Eg(Ba1.25Sr0.75ZnWO6) = 3.34 eV.

The band gap of V₅O₉ is approximately 0.2 eV.

How wide is the band gap in TiOCl? It's 1.8 eV.

The accepted value for the band gap of Ba₃LaNb₃O₁₂ is around 4.07 eV.